composition & method & unit cell \\
\hline
NaHoNiWO6 (P21, 300 K) & experiment & 11.34 Å³ per atom \\
YAgSb2 (P4/nmm, polycrystal) & experiment & a = 4.276 Å, c = 10.48 Å \\
CaSbAu (P63/mmc) & experiment & a = 4.606 Å, c = 7.789 Å, 23.85 Å³ per atom \\
BiSI (Pnma, film) & experiment & a = 8.45 Å, b = 4.17 Å, c = 10.11 Å \\
Sn0.99Co0.01O2 (P42/mnm, nanostructure) & experiment & a = 4.747 Å, c = 3.201 Å \\
LiCoGaF6 (P42/mnm) & experiment & a = 4.629 Å \\
GdC4O7N3H6 (P3221, 293 K) & experiment & a = 8.639 Å, c = 9.772 Å, 10.03 Å³ per atom \\
Ni3FeN (Pm-3m, 20 nm) & experiment & a = 3.756 Å \\
InH10C2SeN2O3F3 (P21/c, 293 K) & experiment & 9.91 Å³ per atom \\
HoCo0.75Ni0.25C2 (Amm2, 295 K) & experiment & a = 3.51 Å, b = 4.508 Å, c = 6.042 Å \\
RbV3O8 (P21/m, 110 K) & experiment & c = 7.818 Å \\
RbTaO3 (C2/m) & experiment & 16.53 Å³ per atom \\